Bandgap
- Sr18Ge9O5S31: 3.61 eV
- Y2S3: 2.58 eV
- MnS2: 2.0 eV
- Cu2S (chalcocite): 1.2 eV
- Hg3AsS4Cl: 2.41 eV
- Rb4GeP4S12: 3.0 eV